Table 7. Forbidden gap of some solids
Material	Eg (eV)
BaTeH2(OF2)2	5.9
ZnSb2O6	3.38